What is the bandgap of Ca₂CdAs₂? It is 1.0 eV.

Take the bandgap of Sr₂CaTeO₆ to be 3.75 eV.